The conduction band of magnesium selenide lies 4.05 eV above its valence band. The conduction band of magnesium silicon arsenide (MgSiAs2) lies 1.83 eV above its valence band. Hg2Mg has a bandgap of 0 eV. It is a metal. The valence and conduction bands of trimagnesium dinitride (Mg3N2) are separated by 2.8 eV. The bandgap in magnesium oxide (MgO) amounts to 7.8 eV. The bandgap of magnesium silicon phosphide is approximately 2.03 eV. For trimagnesium diarsenide (Mg3As2), the bandgap is 2.6 eV. Consider magnesium difluoride (MgF2), which has a bandgap of 12.2 eV. For Mg2Ge0.4Si0.6, E_g = 0.75 eV. Magnesium niobate exhibits a bandgap of 4.2 eV.